The forbidden gap is 2.0 eV for BP, 1.27 eV for Na3In2P3, 3.44 eV for InPS4 and 2.43 eV for LiMgP.